Values from experiment

[lab-measured] BaHgSe2 (Pmc21, 153 K): unit cell = a = 4.36 Å, b = 14.88 Å, c = 7.59 Å, 30.8 Å³ per atom
[lab-measured] LaFePO (P4/nmm, powder): unit cell = a = 3.96 Å, c = 8.51 Å
[lab-measured] CF3I (Cmce, powder, 130 K): unit cell = a = 7.54 Å, b = 5.85 Å, c = 19.32 Å
[lab-measured] TlGaS2 (C2/c, monoclinic layered): unit cell = a = 10.31 Å, c = 15.07 Å
[lab-measured] Cs2CuCl3.2Br0.8 (Pnma): unit cell = a = 9.86 Å, b = 7.64 Å, c = 12.49 Å
[lab-measured] Mg2MnGa3 (Cmcm): unit cell = c = 8.59 Å
[lab-measured] Tb2AlFeO6 (Pnma): unit cell = a = 5.47 Å, b = 7.54 Å, c = 5.29 Å
[lab-measured] C5H5ON3 (Pc, 100 K): unit cell = 9.5 Å³ per atom
[lab-measured] Y4GaCo4 (C2/m): unit cell = a = 10.23 Å, b = 4.12 Å, c = 8.81 Å
[lab-measured] Ca3Al2Si3O12 (Ia-3d): unit cell = a = 11.84 Å, 10.4 Å³ per atom
[lab-measured] BaSbSe2F (P-1, 293 K): unit cell = 26.9 Å³ per atom
[lab-measured] VO2 (P42/mnm, film, 140 nm): unit cell = a = 4.55 Å
[lab-measured] C6H13O5N15 (P-1, 140 K): unit cell = 9.2 Å³ per atom
[lab-measured] Na5Fe3F14 (P21/c, 293 K): unit cell = 12.9 Å³ per atom
[lab-measured] C4H9O2N (C2/c, 150 K): unit cell = 8.5 Å³ per atom
[lab-measured] FeH4C2O6 (C2/c, 293 K): unit cell = 10.0 Å³ per atom
[lab-measured] CdSbS2Br (C2/m, 293 K): unit cell = 24.6 Å³ per atom
[lab-measured] C38H52N2S2 (P-1, 100 K): unit cell = b = 11.57 Å
[lab-measured] C12H14N4O6Zn (P-1, 273 K): unit cell = 10.3 Å³ per atom
[lab-measured] BaGd2Si3O10 (P21/m): unit cell = 13.8 Å³ per atom
[lab-measured] TiPb2Se2ClO7F (P21, 293 K): unit cell = 15.9 Å³ per atom
[lab-measured] BeP2O6 (C2221): unit cell = a = 9.97 Å, b = 10.08 Å, c = 8.69 Å, 12.1 Å³ per atom
[lab-measured] LiGaCl3 (Pnma): unit cell = a = 15.14 Å, b = 9.73 Å, c = 6.13 Å, 22.6 Å³ per atom
[lab-measured] BaPrCuS3 (Pnma, powder): unit cell = b = 4.11 Å
[lab-measured] Co2NiSn2S2 (R-3m): unit cell = a = 5.39 Å, c = 13.19 Å
[lab-measured] CuHClO (P21/c): unit cell = c = 5.55 Å
[lab-measured] Ti0.664Cr0.336C (Fm-3m): unit cell = a = 4.24 Å
[lab-measured] C10H9BrClNO2 (P21, 110 K): unit cell = a = 5.93 Å, b = 7.67 Å, c = 11.35 Å
[lab-measured] NaH9C5SN2O4 (P21/c, 293 K): unit cell = 10.3 Å³ per atom
[lab-measured] Na2C2H6N8O7 (C2, 153 K): unit cell = a = 8.85 Å, b = 12.47 Å, c = 6.08 Å
[lab-measured] Cs2NaYBr6 (Fm-3m): unit cell = a = 11.3 Å, 36.1 Å³ per atom
[lab-measured] H3C2N (P212121, 120 K): unit cell = a = 6.01 Å, b = 8.15 Å, c = 9.69 Å, 9.9 Å³ per atom